What is the forbidden gap of Cu3LiSn2O6? It is 2.2 eV. The accepted value for the forbidden gap of SrSn(PO4)2 is around 3.76 eV.